Measured properties

Q: What saturation moment per atom has been measured for Ba2La2NiW2O12 (R-3, powder, 2 K)?
A: 0.1053 μB.

Task: give the experimental result for Nd2Fe15Ga2 (R-3m, 4.2 K).
Answer: saturation moment per atom 1.9 μB

Task: give the experimental result for EuCu2As2 (I4/mmm, powder, ThCr2Si2-type tetragonal, 1.8 K).
Answer: saturation moment per atom 1.4 μB

Task: give the experimental result for Mn2AlCo (F-43m, polycrystal, 2 K).
Answer: saturation moment per atom 0.4825 μB

Task: give the experimental result for CoRuMnSi (Fm-3m, 3 K).
Answer: saturation moment per atom 0.98 μB

Task: give the experimental result for Co2MnGe (Fm-3m).
Answer: saturation moment per atom 1.278 μB

Q: What saturation moment per atom has been measured for Fe3Se4 (C2/m)?
A: 0.09857 μB.

Task: give the experimental result for Pd2MnSn (Fm-3m).
Answer: saturation moment per atom 1.058 μB

Q: What saturation moment per atom has been measured for Sb1.98Mn0.02Te (P-3m1, 2 K)?
A: 0.01667 μB.

Task: give the experimental result for CaFeNiAs2 (I4/mmm, 1.8 K).
Answer: saturation moment per atom 0.04 μB

Task: give the experimental result for MnFe2O4 (Fd-3m).
Answer: saturation moment per atom 0.6429 μB

Q: What saturation moment per atom has been measured for Sr2CrReO6 (Fm-3m, film)?
A: 0.129 μB.